Consider Cu2ZnSiS4, which has a band gap of 3.04 eV. CdSc2S4 is a semiconductor with a band gap of approximately 2.3 eV. What is the band gap of LaBS3? It is 3.18 eV. Y4GaSbS9 is characterized by a band gap of 2.06 eV. The conduction band of Zn2In2S5 lies about 2.62 eV above its valence band. SnS0.4Se1.6 is known to have a band gap of approximately 1.41 eV.